Consider RbPb₂Cl₂Br₃, which has an energy gap of 3.62 eV. How wide is the energy gap in Rb₂Sn₄S₉? It's 2.56 eV.